BaSm2S4 (Pnma) was studied experimentally, and its unit cell equals a = 12.246 Å, b = 4.122 Å, c = 14.682 Å, 26.47 Å³ per atom.
K2HC3N3O3 (Cmcm, 150 K) was studied experimentally, and its unit cell equals a = 13.062 Å, b = 6.62 Å, c = 6.817 Å, 12.28 Å³ per atom.